Experimental results

- Ir (Fm-3m, powder): Volume per atom of fcc Ir with 25% of the Ir atoms replaced by Ru, at ambient conditions; smaller than the 14.156 A^3 per atom quoted for pure Ir: value (measured) 14.01 A^3 per atom